The accepted value for the band gap of YRuO3 is 0.07 eV.

The band gap of Y2Fe14B is 0 eV, as it is metallic.

Take the band gap of BiSbYO4Cl to be 2.35 eV.

What is the band gap of YOs3B2? It has none, as it is a metal.